Laboratory data

| compound | value [fraction of Ga sites], experimental |
|---|---|
| CrGaCo2 (Fm-3m): Extent of the solid solution of Si on the Ga site of Co2CrGa: the largest fraction x of Ga replaced by Si at which Co2Cr(Ga1-xSix) was obtained as a single phase | 0.5 |